Some typical values of the band gap are 1.31 eV for Cs₂Au₂I₆ and 2.5 eV for RbAu(IO₃)₄.